Cu3YTe3 is a semiconductor whose forbidden gap is 0.72 eV. How wide is the forbidden gap in Tl4PbTe3? It's 0.19 eV. The valence and conduction bands of SnTe(PbSe)4 are separated by approximately 0.14 eV. The forbidden gap of Hg3In2Te6 is about 0.72 eV. Another example is MnZnTe2, with a forbidden gap of 2.0 eV. The forbidden gap is 3.3 eV in Rb2Te, against 1.32 eV in TeI (α). Another example is Li2TiTeO6, with a forbidden gap of 3.67 eV. Another example is Sr2Ni0.8Zn0.2TeO6, with a forbidden gap of 3.76 eV. For CaTe, the forbidden gap is approximately 4.1 eV.